composition & method & unit cell \\
\hline
HC2I (P212121, 161 K) & experiment & a = 4.329 Å, b = 14.224 Å, c = 14.515 Å, 18.62 Å³ per atom \\
Pb3F8 (C2/c, monoclinic I2/a, I2/a setting, 100 K) & experiment & a = 8.78 Å, b = 7.493 Å, c = 10.196 Å \\
Mo6H20Cl14O9 (C2/c) & experiment & 14.92 Å³ per atom \\
ZrMnP (Pnma) & experiment & a = 6.45 Å, b = 3.64 Å \\
Bi1.25Sb0.75S3 (Pnma) & experiment & a = 11.25 Å, b = 3.92 Å, c = 11.16 Å \\
Na2NiO2 (Cmc21) & experiment & a = 2.82 Å, b = 10.14 Å, c = 8.28 Å, 11.84 Å³ per atom \\
InH2C6S4N2Cl4 (Cmcm, 298 K) & experiment & a = 9.04 Å, b = 10.49 Å, c = 13.924 Å, 17.37 Å³ per atom \\
Li2.75Fe0.25N (P6/mmm, doped, alpha, hexagonal, 300 K) & experiment & a = 3.69 Å, c = 3.809 Å \\
Cd0.5Sr0.5F2 (Fm-3m, 300 K) & experiment & a = 5.605 Å \\
Ag3SNO3 (P213) & experiment & a = 7.929 Å, 15.58 Å³ per atom \\
LaH23C4N6Cl4O10 (Cmc21, 293 K) & experiment & a = 17.625 Å, b = 6.887 Å, c = 17.045 Å, 10.78 Å³ per atom \\
C10H14O4Pt (P-1, 200 K) & experiment & a = 5.724 Å, b = 7.075 Å, c = 7.942 Å \\
Cd4Be3Si3SeO12 (P-43n, powder) & experiment & a = 8.49 Å \\
Sb2Pt (Pa-3) & experiment & a = 6.442 Å, 22.28 Å³ per atom \\
LaIn4Au2 (Pnma, 293 K) & experiment & a = 18.506 Å, b = 4.686 Å, c = 7.341 Å, 22.74 Å³ per atom \\
KV4P7O24 (P-1) & experiment & 12.15 Å³ per atom \\